RbPb₂Br₅
Gap: 3.51 eV

Nb₃Pb
Gap: 0 eV

Sr0.25Pb1.75GeSe4
Gap: 1.45 eV

BaPb₃
Gap: 0 eV

Pb₃Th
Gap: 0 eV

lead dibromide (PbBr₂)
Gap: 4.23 eV

RbPb₂Cl₅
Gap: 4.83 eV

Pb3.0SBr2.6I1.5
Gap: 2.33 eV

PbBi₂O₆
Gap: 1.92 eV

RbPb₂Cl₂Br₃
Gap: 3.62 eV